Eu(CdP)2 is a semiconductor. Its gap is 1.23 eV.

For KEuSiS4, the gap is 1.72 eV.

Consider europium(II) sulfide (EuS), which has a gap of approximately 1.65 eV.

The valence and conduction bands of europium(II) hydride are separated by 1.85 eV.